{"formula": "Tl3SbS3 (R3m, light holes, 10 K)", "source": "experimental", "hole mass [m_e]": 0.2}
{"formula": "Cu2O (Pn-3m, cuprite)", "source": "experimental", "hole mass [m_e]": 0.66}
{"formula": "InP (F-43m, heavy holes)", "source": "experimental", "hole mass [m_e]": 0.56}
{"formula": "Cd3P2 (P42/nmc, heavy holes)", "source": "experimental", "hole mass [m_e]": 0.5}
{"formula": "Ge (Fd-3m, light holes)", "source": "experimental", "hole mass [m_e]": 0.044}
{"formula": "C (Fd-3m, diamond, light holes)", "source": "experimental", "hole mass [m_e]": 0.29}
{"formula": "CoP3 (Im-3, polycrystal, 97.5% dense, 295 K)", "source": "experimental", "hole mass [m_e]": 0.14}